Laboratory data

Measurements on TiBe12 (I4/mmm, powder) yield a unit cell of a = 7.35 Å, c = 4.19 Å.